| Material | $E_g$ (eV) |
|---|---|
| KTbSe₄ | 1.65 |
| terbium(III) oxide (Tb₂O₃) | 3.8 |
| terbium metal (Tb) | 0 |
| Tb₄O₄Se₃ | 1.38 |
| Mo₃Tc | 0 |
| Tc₂Zr | 0 |